How wide is the band gap in K10Zn4Ge4S17? It's approximately 3.34 eV.

The band gap in InGaS3 amounts to 2.73 eV.

CuRh2S4 is a metal, with no band gap.

The band gap in CuBS2 amounts to about 3.61 eV.

LiBa2GaS4 is a wide-gap material. Its band gap is 3.54 eV.

Cu2ZnSiS4 has a band gap of 3.04 eV.

Ag2SO3's band gap is 3.31 eV.

For Co9S8, the band gap is zero.

For CrSBr, Eg = 1.5 eV.

Tl2Sn2S5 (Eg = 1.17 eV) is a semiconductor.